Zn0.56Cd0.44O (P63mc, film, optical absorption edge) was studied experimentally, and its band gap equals 2.35 eV.
As measured, FeSb2 (Pnnm, marcasite, electrical transport) is found to have a band gap of 0.03 eV.